| Crystal | Band gap (eV) |
|---|---|
| BaZr0.8Sn0.2O3 | 4.5 |
| Zr0.2Ti0.8S3 | 1.19 |